Experimental results

Fe0.902Ni0.098 (Im-3m) | lab-measured | bulk modulus 155 GPa
EuCoGe3 (I4mm, powder, BaNiSn3-type tetragonal, 300 K) | lab-measured | bulk modulus 75.6 GPa
V (Im-3m, polycrystal) | lab-measured | bulk modulus 163 GPa
SiO2 (P42/mnm) | lab-measured | bulk modulus 308 GPa
Mg0.49Fe0.483Ti0.027O (Fm-3m, rock salt (B1), high spin, 300 K) | lab-measured | bulk modulus 160 GPa
Zn3V2O8 (Cmce, powder) | lab-measured | bulk modulus 115 GPa
MnOOH (P21/c, powder, manganite, 300 K) | lab-measured | bulk modulus 100 GPa
HfN (Fm-3m) | lab-measured | bulk modulus 260 GPa
NbP (I41md) | lab-measured | bulk modulus 207 GPa
CeB6 (Pm-3m, simple cubic hexaboride, 300 K) | lab-measured | bulk modulus 166 GPa
CaTiO3 (Pnma, orthorhombic perovskite) | lab-measured | bulk modulus 170.9 GPa
WB4 (P63/mmc, hexagonal hP10, 295 K) | lab-measured | bulk modulus 262.5 GPa
BaReH9 (P63/mmc, powder) | lab-measured | bulk modulus 23.9 GPa
NdGaO3 (Pnma) | lab-measured | bulk modulus 177 GPa
MoTe2 (P21/m, 1T' monoclinic) | lab-measured | bulk modulus 24 GPa
Ta0.5W0.5B (Cmcm) | lab-measured | bulk modulus 337 GPa
C (Fd-3m, doped, diamond) | lab-measured | bulk modulus 442.8 GPa
SrSe (Fm-3m, powder) | lab-measured | bulk modulus 45 GPa
YVO4 (I41/amd, powder) | lab-measured | bulk modulus 130 GPa
Mn2O3 (Ia-3, powder) | lab-measured | bulk modulus 169.1 GPa
Fe3S0.5P0.5 (I-4, tetragonal Fe3P-type (schreibersite structure), 300 K) | lab-measured | bulk modulus 158 GPa
HgSe (F-43m) | lab-measured | bulk modulus 50 GPa
Mo0.947Ti0.046C0.006 (Im-3m, 295 K) | lab-measured | bulk modulus 254 GPa
Au (Fm-3m) | lab-measured | bulk modulus 173 GPa